Gap
- Cs₂AgTlBr₆: 0.95 eV
- C₁₆H₂₄Br₂Cl₂CuN₂: 2.09 eV
- bismuth(I) bromide (BiBr): 0.22 eV
- cesium cadmium bromide (CsCdBr₃): 4.1 eV
- tetracesium lead hexabromide: 3.9 eV
- Zn₂NBr: 3.28 eV
- Cs3Bi1.34Sb0.66Br9: 2.49 eV
- rubidium hexabromotellurate (Rb₂TeBr₆): 2.19 eV
- C₁₆H₂₂Br₆F₂N₂Sn: 2.58 eV
- CsPbBr₂Cl: 2.57 eV